The band gap is 2.28 eV for LaFS0.25Se0.75, 12.2 eV for MgF₂, 4.24 eV for C₁₆H₂₂Cl₆F₂N₂Sn, 9.9 eV for CsF, 0 eV for KCa₂Fe₄As₄F₂, 10.59 eV for BaF₂, 12.0 eV for CaF₂, 4.08 eV for SnI₂(O₃F)₂, 5.0 eV for NaSb₃F₁₀ and 3.06 eV for Sr₂SnS₃F₂.